Sc2O3 is characterized by a gap of 6.0 eV.

What is the gap of Y3GaO6? It is about 5.49 eV.

NdCuO2 exhibits a gap of about 3.14 eV.

BaTa2V2O11 is a semiconductor whose gap is about 2.36 eV.

What is the gap of Nd2SO2? It is 4.28 eV.

Bi2GaNbO7 has a gap of about 2.75 eV.

Take the gap of Cs2O to be approximately 2.0 eV.

It takes 1.72 eV to lift an electron across the gap of Sr2Sb2Se3O2.

With a gap of approximately 9.0 eV, Al2O3 (sapphire) is an insulator.

With a gap of approximately 3.06 eV, PrVO4 is a wide-gap material.